How wide is the bandgap in Bi2YO4Cl? It's 2.5 eV. The bandgap of YRuO3 is around 0.07 eV.